{"formula": "Pb0.75Sn0.25Se (Fm-3m, 4.2 K)", "source": "experimental", "electron mass [m_e]": 0.024}
{"formula": "Zn0.76Cd0.24Se (F-43m, 10.5 nm, 4.2 K)", "source": "experimental", "electron mass [m_e]": 0.146}
{"formula": "Pb0.987Eu0.013Te (Fm-3m, transverse, 4.2 K)", "source": "experimental", "electron mass [m_e]": 0.026}
{"formula": "Ag8SnSe6 (Pmn21, 300 K)", "source": "experimental", "electron mass [m_e]": 0.2}
{"formula": "Pb0.9755Eu0.0245Te (Fm-3m, transverse, 4.2 K)", "source": "experimental", "electron mass [m_e]": 0.031}
{"formula": "KTaO3 (Pm-3m, heavy holes)", "source": "experimental", "electron mass [m_e]": 0.8}
{"formula": "Cd2SnO4 (Fd-3m)", "source": "experimental", "electron mass [m_e]": 0.35}
{"formula": "ZnO (P63mc)", "source": "experimental", "electron mass [m_e]": 0.3}
{"formula": "Bi2Se3 (R-3m, in the basal plane)", "source": "experimental", "electron mass [m_e]": 0.15}
{"formula": "Pb0.7Sn0.3Se (Fm-3m, 4.2 K)", "source": "experimental", "electron mass [m_e]": 0.056}
{"formula": "ZrNiSn0.97Sb0.03 (F-43m, doped, half-Heusler, longitudinal)", "source": "experimental", "electron mass [m_e]": 4.8}
{"formula": "In1.06Ga0.94As2 (F-43m)", "source": "experimental", "electron mass [m_e]": 0.041}
{"formula": "CuIn5S8 (Fd-3m)", "source": "experimental", "electron mass [m_e]": 0.2}
{"formula": "BiTeCl (P63mc, in the basal plane)", "source": "experimental", "electron mass [m_e]": 0.2}
{"formula": "GaP (F-43m, transverse)", "source": "experimental", "electron mass [m_e]": 0.252}
{"formula": "Cu2O (Pn-3m, cuprite)", "source": "experimental", "electron mass [m_e]": 0.985}
{"formula": "InP (P63mc, nanostructure, along c)", "source": "experimental", "electron mass [m_e]": 0.078}
{"formula": "SrTiO3 (Pm-3m, doped, cubic perovskite, heavy holes, 150 K)", "source": "experimental", "electron mass [m_e]": 7}
{"formula": "AgIn5S8 (Fd-3m)", "source": "experimental", "electron mass [m_e]": 0.2}
{"formula": "InSe (R3m, in the basal plane)", "source": "experimental", "electron mass [m_e]": 0.141}
{"formula": "AgCl (Fm-3m)", "source": "experimental", "electron mass [m_e]": 0.3988}
{"formula": "SrTiO3 (I4/mcm)", "source": "experimental", "electron mass [m_e]": 1.5}